Values from experiment

| compound | unit cell, measured |
|---|---|
| C8H5 (P21/c, 100 K) | 10.6 Å³ per atom |
| TlMoF6 (R-3, powder) | c = 7.88 Å |